CuGa0.3Al0.7O2's band gap is approximately 2.1 eV.

LiGaTe2 and Dy4GaSbS9 have band gaps of 2.31 and 2.58 eV, respectively.

Lu3Ga5O12 is an insulator. Its band gap is approximately 5.53 eV.

GaAs0.2Sb0.8 exhibits a band gap of 0.68 eV.

GaAs is known to have a band gap of 1.42 eV.

CdGa2S2Se2 is a semiconductor whose band gap is about 2.67 eV.

Li0.95Zn0.05Ge1.95Ga0.05N3 and Ga(IO3)3 have band gaps of 3.81 and 3.94 eV, respectively.

How wide is the band gap in La3SnGa5O14? It's 4.6 eV.